Some typical values of the energy gap are 4.13 eV for Li4GeS4, 3.54 eV for Li4SnS4, 3.87 eV for Li3VO4, 2.41 eV for Li2PbGeS4, 1.3 eV for LiCdP, 3.9 eV for Li2ZnSiS4, 4.27 eV for LiIn(IO3)4, 2.54 eV for Li2In2SiSe6, 3.05 eV for LiBa2InS4 and 7.5 eV for Cs2LiYCl6.